How wide is the band gap in LaCd3P3? It's approximately 0.73 eV. ThPS has no band gap: it is a metal. E_g(LiCoPO4) = 4.6 eV. Li3AlP2 is characterized by a band gap of 2.75 eV.